CsSnCl0.3Br2.7 is a semiconductor whose band gap is around 1.87 eV. Consider RbPb2Br5, which has a band gap of 3.51 eV. The valence and conduction bands of BiSBr are separated by 1.88 eV. Cs2TiI2Br4 is a semiconductor. Its band gap is 1.38 eV.